The band gap of Zr3Sn is 0 eV, as it is metallic.

With a band gap of 2.07 eV, RbSnAsS5 is a semiconductor.

Consider Cu2MgSnS4, which has a band gap of 1.6 eV.

Cs2Sn0.25Ti0.75Br6 (E_g = 1.81 eV) is a semiconductor.

How wide is the band gap in SnS1.88Se0.12? It's about 2.01 eV.

E_g(Sn3N4) = 1.55 eV.

It takes approximately 1.41 eV to lift an electron across the band gap of SnS0.4Se1.6.

Bi2Sn2O7 exhibits a band gap of about 2.75 eV.

The valence and conduction bands of Cs2SnCl5.77Br0.23 are separated by 4.63 eV.

The band gap in Cs2SnCl6 amounts to approximately 3.9 eV.